Values from experiment

formula & method & unit cell \\
\hline
Ba2P2O7 (Pnma, 296 K) & experiment & a = 9.287 Å, b = 5.614 Å, c = 13.806 Å, 16.36 Å³ per atom \\
BaZnAs2O7 (P21/c, 293 K) & experiment & 14.57 Å³ per atom \\